Band gap
- Rb1.54Cu0.77Ti7.23O16: 2.35 eV
- In2Cu0.9AgTe4: 0.89 eV